Experimental results

Q: What unit cell has been measured for LaIr3B2 (P6/mmm, powder, 300 K)?
A: a = 5.546 Å, c = 3.115 Å.

Q: What unit cell has been measured for TeC6N2F4 (P-1, 84 K)?
A: 14.07 Å³ per atom.

Task: give the experimental result for Li2CdSnS4 (Pmn21, 295 K).
Answer: unit cell a = 7.955 Å, b = 6.968 Å, c = 6.489 Å

Task: give the experimental result for DyNiIn0.8Sn0.2 (P-62m).
Answer: unit cell a = 7.444 Å, c = 3.766 Å